CdI2 is a wide-gap material with a band gap of about 3.5 eV. How wide is the band gap in CdP4? It's approximately 1.0 eV. K2Cd2Te3 is a semiconductor with a band gap of 1.93 eV. Cd2GaAgS4 has a 2.28 eV band gap. The band gap in CdAg2(PS3)2 amounts to about 2.49 eV. For CdS (wurtzite), the band gap is around 2.42 eV. The band gap of Ba2Cd2Cu2S5 is approximately 2.21 eV. The conduction band of CuCd2InSe4 lies 1.05 eV above its valence band. Pb0.1Cd0.9I2 is a semiconductor with a band gap of 2.96 eV. Take the band gap of CdEr2S4 to be 1.8 eV.